Table 4. Bandgap of some solids
Material	E_g (eV)
BaFe₂S₃	0.16
Ce₄Si₃S₁₂	2.38
K₂Hg₆S₇	1.51
RbBiS₂	1.36
Cs₂ZnGe₃S₈	3.32
Cu₂Tl₂SnS₄	1.4